{"formula": "Bi (R-3m): Change in the hexagonal lattice constant a of Bi per atomic percent of Sb replacing Bi, near liquid-nitrogen temperature, from a linear fit starting at 4.53 A for pure Bi (negative means a shrinks)", "source": "measured", "value [1e-4 A per at.% Sb]": -21.92}